EuCu₂SiS₄
Band gap: 2.36 eV

Li₂SrSiS₄
Band gap: 3.94 eV